Measured properties

## Zr2Ni0.5Fe0.5 (I4/mcm, calorimetric)
Experimental results
Debye temperature: 232 K

## Nd (P63/mmc)
Experimental results
Debye temperature: 163 K

## Zr3Ir (I-42m, polycrystal, calorimetric)
Experimental results
Debye temperature: 232 K

## Ba (Im-3m, calorimetric)
Experimental results
Debye temperature: 110 K

## ZrSbIr (F-43m, polycrystal, 97% dense, elastic)
Experimental results
Debye temperature: 297 K

## MnGa4 (Im-3m, cubic PtHg4 type, calorimetric)
Experimental results
Debye temperature: 389 K

## K(FeAs)2 (I4/mmm, calorimetric)
Experimental results
Debye temperature: 224 K

## LaAl0.25Ni4.75 (P6/mmm, elastic, 3 K)
Experimental results
Debye temperature: 373 K

## Ca2PdGe3 (P6/mmm, calorimetric)
Experimental results
Debye temperature: 298 K

## LaBaNiO4 (I4/mmm, ceramic, tetragonal K2NiF4 type, calorimetric)
Experimental results
Debye temperature: 327 K

## YbZn2Sb2 (P-3m1, trigonal CaAl2Si2 type, calorimetric)
Experimental results
Debye temperature: 204 K

## YCu (Pnma, calorimetric)
Experimental results
Debye temperature: 260 K

## Cr3Ir (Pm-3n, calorimetric)
Experimental results
Debye temperature: 449 K

## NbNi2Al (Fm-3m, calorimetric)
Experimental results
Debye temperature: 300 K

## YOs2 (P63/mmc, hexagonal Laves C14, MgZn2-type, calorimetric)
Experimental results
Debye temperature: 291 K

## Hf3Co(CuS4)2 (Fd-3m, elastic)
Experimental results
Debye temperature: 261 K

## Ti2SC (P63/mmc, ceramic, hexagonal 211 MAX phase, calorimetric)
Experimental results
Debye temperature: 765 K

## CaRhO3 (Cmcm, calorimetric)
Experimental results
Debye temperature: 524 K

## CuMnAs (Pnma, orthorhombic TiNiSi-type, calorimetric)
Experimental results
Debye temperature: 274 K

## WB4.2 (P63/mmc, hexagonal, W-deficient diboride-derived with B3 triangles, calorimetric)
Experimental results
Debye temperature: 780 K

## LaNiC2 (Amm2, orthorhombic Amm2, calorimetric)
Experimental results
Debye temperature: 445 K

## Sr2CuTe0.9W0.1O6 (I4/m, calorimetric)
Experimental results
Debye temperature: 409 K

## LaSe (Fm-3m, calorimetric)
Experimental results
Debye temperature: 231 K

## Y (P63/mmc)
Experimental results
Debye temperature: 240 K

## Co (P63/mmc)
Experimental results
Debye temperature: 445 K

## FeSe0.963 (P4/nmm, tetragonal, elastic)
Experimental results
Debye temperature: 200 K

## HfIrSi (Pnma, ceramic, orthorhombic Co2Si-type, calorimetric)
Experimental results
Debye temperature: 323 K

## Hf4Ta (P63/mmc, calorimetric)
Experimental results
Debye temperature: 165 K

## LaTe3 (Cmcm, calorimetric)
Experimental results
Debye temperature: 180 K

## CoSb3 (Im-3, from the speed of sound)
Experimental results
Debye temperature: 307 K

## LiBr (Fm-3m, elastic, 300 K)
Experimental results
Debye temperature: 244 K

## PbSe (Fm-3m, ceramic, rock salt, calorimetric)
Experimental results
Debye temperature: 153 K